As measured, CoPSe (Pbca) is found to have a unit cell of a = 5.548 Å, b = 5.659 Å, c = 11.185 Å.
As measured, CaCO3 (R-3c) is found to have a unit cell of a = 4.991 Å, c = 17.062 Å, 12.27 Å³ per atom.
Zr6NiBi2 (P-62m, polycrystal) was studied experimentally, and its unit cell equals a = 7.827 Å, c = 3.721 Å.
RbVO3 (Pbcm) was studied experimentally, and its unit cell equals a = 5.261 Å, b = 11.425 Å, c = 5.715 Å, 17.18 Å³ per atom.
As measured, C8H4N4O2Pb (C2221, 296 K) is found to have a unit cell of a = 7.135 Å, b = 17.362 Å, c = 7.475 Å, 12.18 Å³ per atom.
As measured, Na2P2H2O7 (Fddd) is found to have a unit cell of a = 6.86 Å, b = 12.352 Å, c = 27.521 Å, 11.21 Å³ per atom.
As measured, HfAu1.18Al0.82 (P-62m, Fe2P (ZrNiAl) type) is found to have a unit cell of a = 6.767 Å, c = 4.088 Å.
CdH12C6S4N2O2 (P-1, 293 K) was studied experimentally, and its unit cell equals 12.65 Å³ per atom.